It takes 2.05 eV to lift an electron across the band gap of Cs3Bi2I6Br3.

Take the band gap of Bi4BrI3O4 to be approximately 1.78 eV.

Consider antimony(III) iodide (SbI3), which has a band gap of 2.3 eV.

The valence and conduction bands of rubidium hexaiodoplatinate (Rb2PtI6) are separated by 1.33 eV.

For TeI (α), Eg = 1.32 eV.

For BiBr0.5I0.5, the band gap is 0.1 eV.

Potassium iodate (KIO3) is known to have a band gap of approximately 4.02 eV.

C8H22N2OBi2I8 possesses a band gap of 1.91 eV.

Cesium platinum iodide is a semiconductor with a band gap of around 1.3 eV.

Take the band gap of caesium iodide to be about 6.2 eV.